{"formula": "NaO3 (Imm2, powder)", "source": "measured", "unit cell": "b = 5.271 Å"}
{"formula": "Nb3Pt0.02Rh0.98 (Pm-3n)", "source": "measured", "unit cell": "a = 5.132 Å"}
{"formula": "SrCo2Ge2 (I4/mmm)", "source": "measured", "unit cell": "a = 4.08 Å, c = 10.65 Å"}
{"formula": "ThNiSn (F-43m)", "source": "measured", "unit cell": "a = 6.54 Å, 23.31 Å³ per atom"}
{"formula": "HoSi2Ni10 (P4/nmm)", "source": "measured", "unit cell": "a = 8.176 Å, c = 4.657 Å, 11.98 Å³ per atom"}
{"formula": "H20C10N2O9 (C2/c, 100 K)", "source": "measured", "unit cell": "9.07 Å³ per atom"}
{"formula": "CaFeO3 (Pnma, 293 K)", "source": "measured", "unit cell": "a = 5.348 Å, b = 7.573 Å, c = 5.348 Å"}
{"formula": "In1.96Ni3.1Se1.18S0.72 (R-3m)", "source": "measured", "unit cell": "a = 5.394 Å, c = 13.954 Å"}
{"formula": "CaAl2SiO6 (C2/c)", "source": "measured", "unit cell": "a = 9.619 Å"}
{"formula": "Cu2GeTe3 (Imm2, powder)", "source": "measured", "unit cell": "c = 5.926 Å"}
{"formula": "MnH11C5NO6 (Cc)", "source": "measured", "unit cell": "9.50 Å³ per atom"}
{"formula": "Zr5Al3 (I4/mcm)", "source": "measured", "unit cell": "a = 11.049 Å, c = 5.396 Å"}
{"formula": "Ca3Ga2Ge3O12 (Ia-3d, 300 K)", "source": "measured", "unit cell": "a = 12.256 Å, 11.51 Å³ per atom"}
{"formula": "Ir0.81Sn0.19O2 (P42/mnm, film)", "source": "measured", "unit cell": "a = 4.51 Å, c = 3.149 Å"}
{"formula": "NaLi2PO4 (Pnma)", "source": "measured", "unit cell": "a = 9.976 Å, b = 6.884 Å, c = 4.927 Å, 10.57 Å³ per atom"}
{"formula": "C8H10CuN8O6 (P-1, 193 K)", "source": "measured", "unit cell": "10.11 Å³ per atom"}
{"formula": "SnS (Pnma, nanostructure)", "source": "measured", "unit cell": "a = 11.199 Å, b = 3.989 Å, c = 4.33 Å"}
{"formula": "La3Ni4Si2 (C2/c, powder, monoclinic, Ce3Ni4Si2 type, C2/c setting, 300 K)", "source": "measured", "unit cell": "a = 15.825 Å, b = 6.003 Å, c = 7.501 Å"}
{"formula": "Zr2Al4C5 (R3m, powder)", "source": "measured", "unit cell": "a = 3.322 Å, c = 40.948 Å"}
{"formula": "NdMnSi (P4/nmm)", "source": "measured", "unit cell": "a = 4.103 Å"}
{"formula": "Fe4N (Pm-3m, film)", "source": "measured", "unit cell": "a = 3.798 Å"}
{"formula": "CoCO4N11H12 (P-1, 133 K)", "source": "measured", "unit cell": "8.67 Å³ per atom"}
{"formula": "ZnSe (F-43m, nanostructure)", "source": "measured", "unit cell": "a = 5.668 Å"}
{"formula": "Ca0.90Eu1.10CoO4 (Cmce)", "source": "measured", "unit cell": "b = 11.833 Å"}